Measured properties

| compound | Debye temperature [K], measured |
|---|---|
| Pb7Bi4Se13 (C2/m, ceramic, monoclinic lillianite, elastic) | 148 |
| LiI (Fm-3m, from the low-temperature heat capacity) | 200 |
| V0.31Nb0.69 (Im-3m, calorimetric) | 285 |
| Al0.995Fe0.005HO2 (Pnma, elastic) | 984 |
| Nb0.25Mo0.75B2 (P6/mmm, calorimetric) | 710 |
| LaCl3 (P63/m, calorimetric) | 239 |
| GdAl2 (Fd-3m, elastic) | 406 |
| BaCr2As2 (I4/mmm, ThCr2Si2 type tetragonal, calorimetric) | 268 |
| Nb0.9Mo0.1 (Im-3m, calorimetric) | 275 |
| Fe2.64GeTe2 (P63/mmc, hexagonal layered van der Waals, calorimetric) | 230 |
| ZnSiAs2 (I-42d, calorimetric) | 347 |
| Re (P63/mmc) | 416 |